Reported measurements

Researchers measured Ni0.45Cu0.55 (Fm-3m, film) and found that its Young's modulus is 172 GPa. When Ti (P6/mmm, polycrystal) is measured, the Young's modulus is 152 GPa. Researchers measured Mo (Im-3m) and found that its Young's modulus is 332 GPa. Researchers measured B5.6C (R-3m) and found that its Young's modulus is 460.1 GPa. When Y2Si2O7 (C2/m, ceramic, beta (type C), 300 K) is measured, the Young's modulus is 188 GPa. Researchers measured NbN (Fm-3m) and found that its Young's modulus is 400 GPa. Researchers measured Li (Im-3m, 298 K) and found that its Young's modulus is 10.7 GPa. Researchers measured HfSiO4 (I41/amd, powder) and found that its Young's modulus is 297 GPa. When Ti5CN4 (Fm-3m, 298 K) is measured, the Young's modulus is 451 GPa. When Ti1.015Mo3.93C0.055 (Im-3m, 295 K) is measured, the Young's modulus is 239.3 GPa. When TiC0.33N0.58 (Fm-3m, 290 K) is measured, the Young's modulus is 430 GPa. When Fe2O3 (R-3c, 298 K) is measured, the Young's modulus is 228 GPa. Researchers measured Cu3Sn (Cmcm, polycrystal) and found that its Young's modulus is 108.3 GPa. Researchers measured Fe (Im-3m) and found that its Young's modulus is 211.9 GPa. When Ca(HO)2 (P-3m1) is measured, the Young's modulus is 52.2 GPa. Researchers measured YTaO4 (P2/c, film) and found that its Young's modulus is 182 GPa.